For CrPS4 (C2), the band gap is 2.0 eV.

Cu3AsS3 has a band gap of 1.0 eV.

Nb2PdS5 is metallic, so its band gap is 0 eV.

How wide is the band gap in CuIn5S8? It's around 1.3 eV.

LuMo6S8 is a metal (E_g = 0 eV).

PbGeS3 (E_g = 2.57 eV) is a semiconductor.

With a band gap of 1.35 eV, Li2NiSn3S8 is a semiconductor.

KEuGeS4 is a semiconductor. Its band gap is approximately 1.71 eV.

The conduction band of GaS lies 2.5 eV above its valence band.

Cs2Ag2SnS4 is known to have a band gap of approximately 2.72 eV.